{"formula": "PdS2 (Pbca): Superconducting critical temperature of metallic pyrite-type PdS2 at 37.4 GPa, the maximum of its dome against pressure; the ambient Pbca form is a semiconductor, which turns metallic near 7 GPa before becoming pyrite-type near 16 GPa", "source": "experimental", "value [K]": 8}
{"formula": "YB6 (Pm-3m): Energy splitting (barrier height, E/kB, positive) of the two-level system attributed to off-centre Y ions next to a single boron vacancy in YB6, in a crystal of composition Y0.96B5.841; not a vacancy formation energy", "source": "experimental", "value [K]": 47.9}
{"formula": "GaPO4 (P3121, powder): Approximate temperature, on heating, of the almost simultaneous structural transitions from the low-quartz type to the high-quartz and cristobalite forms, with 70% of the Ga in GaPO4 replaced by Al (Al0.7Ga0.3PO4)", "source": "experimental", "value [K]": 1050}
{"formula": "MnPS3 (C2/m): Néel temperature (antiferromagnetic order) with 7.5% of the Mn replaced by Mg, down from 78 K in undoped MnPS3", "source": "experimental", "value [K]": 65}
{"formula": "YTiO3 (Pnma, powder): Curie-Weiss temperature of YTi0.5Ni0.5O3 (half of the Ti replaced by Ni, disordered on the B site); negative means dominant antiferromagnetic exchange", "source": "experimental", "value [K]": -34}
{"formula": "LaGaO3 (R-3c, powder): Temperature of the first-order transition from orthorhombic Pbnm (below) to rhombohedral R-3c (above) in LaGaO3 with 2% of the Ga replaced by Sc; Sc raises it from 430.1 K in the Sc-free powder (both hold 0.25% Eu on the La site)", "source": "experimental", "value [K]": 491}
{"formula": "GaFe (R-3m, polycrystal): Cluster spin-glass freezing temperature of rhombohedral FeGa with half of the Fe replaced by Cr (Cr0.5Fe0.5Ga); no long-range magnetic order is found down to 2 K", "source": "experimental", "value [K]": 22}
{"formula": "BaSr(RuO3)2 (P4/mmm, film, 16 nm): Ferromagnetic Curie temperature (±5 K) of a Sr0.5Ba0.5RuO3 film under in-plane biaxial compression, clamped to SrTiO3(001) (in-plane lattice 3.905 A, out-of-plane 4.025 A); the value itself, not a shift", "source": "experimental", "value [K]": 100}
{"formula": "LaSi2Ru3 (P6/mmm): Approximate onset temperature of the secondary (1/6,0,0) charge-order superstructure, which stays nearly unchanged under hydrostatic pressure from ambient up to about 12.5 GPa", "source": "experimental", "value [K]": 80}
{"formula": "CeRuPO (P4/nmm): Neel temperature (pressure-induced antiferromagnetic order) under 1.01 GPa of hydrostatic pressure; at ambient pressure the crystal is ferromagnetic below 14 K", "source": "experimental", "value [K]": 10.44}
{"formula": "CdTe (F-43m): Critical temperature of the solid miscibility gap in CdTe-HgTe, at CdTe mole fraction 0.55; below it the alloy separates into Cd-rich and Hg-rich solid solutions", "source": "experimental", "value [K]": 455}
{"formula": "Ca(FeAs)2 (I4/mmm): Tetragonal-orthorhombic structural transition temperature, on warming, of undoped CaFe2As2 (x = 0 reference of the CaFe2-xNixAs2 series)", "source": "experimental", "value [K]": 172}
{"formula": "Co (P63/mmc): Approximate ferromagnetic Curie temperature of a uniform hcp Co-Cr alloy with 25 at.% of the Co replaced by Cr", "source": "experimental", "value [K]": 420}
{"formula": "Ir (Fm-3m, polycrystal): Melting temperature of fcc iridium under a pressure of 40 GPa (the temperature itself, not a shift; uncertainty 200 K)", "source": "experimental", "value [K]": 4260}
{"formula": "LaNiO3 (R-3c, powder): Néel temperature (antiferromagnetic order of the Ni sublattice) of La0.8Eu0.2NiO3, with 20% of La replaced by Eu, taken from the maximum of the Ni susceptibility, uncertainty 5 K; undoped LaNiO3 is a metal with no magnetic order in the same study", "source": "experimental", "value [K]": 40}
{"formula": "Ti2CuS4 (Fd-3m): Ferromagnetic Curie temperature of spinel CuCr1.1Ti0.9S4 (55% of the Ti in CuTi2S4 replaced by Cr), which becomes a re-entrant spin glass at lower temperature", "source": "experimental", "value [K]": 20}
{"formula": "Cr (Im-3m, polycrystal): Néel temperature (commensurate antiferromagnetic order) of bcc Cr with 12.2 at.% Fe, down from 311 K in pure Cr", "source": "experimental", "value [K]": 115}
{"formula": "AlNi (Pm-3m): Néel temperature (antiferromagnetic order, coexisting with a ferromagnetic component) of B2 NiAl with 10% of the Al replaced by Mn, NiAl0.9Mn0.1", "source": "experimental", "value [K]": 26}
{"formula": "Mn2AlB2 (Cmmm, powder): Curie temperature (ordering of the ferromagnetic component) with 70% of the Mn replaced by Fe", "source": "experimental", "value [K]": 183.16}
{"formula": "FeSe (Cmme): Neel temperature of the pressure-induced stripe antiferromagnetic order at 2.05 GPa, taken as the midpoint of the magnetic volume fraction on warming", "source": "experimental", "value [K]": 33.6}
{"formula": "NbSe2 (P63/mmc, nanostructure, 1 layer): Superconducting (mean-field) transition temperature of a single (0001) layer, about 0.3 of the bulk value", "source": "experimental", "value [K]": 2}
{"formula": "Sr(CoAs)2 (I4/mmm): Néel temperature of incommensurate helical antiferromagnetic order (ferromagnetic layers whose in-plane moments rotate along c) with 15% of Co replaced by Ni", "source": "experimental", "value [K]": 25}
{"formula": "FeSn (P6/mmm, powder): Approximate Neel temperature of FeSn, at which the magnetic Bragg peak of the layered antiferromagnetic order (ferromagnetic Fe planes alternating in sign along c) vanishes on warming", "source": "experimental", "value [K]": 365}
{"formula": "GdNi5 (P6/mmm): Curie temperature (ferrimagnetic order) of GdCo3.75Ni1.25, 75% of the Ni in GdNi5 replaced by Co", "source": "experimental", "value [K]": 730}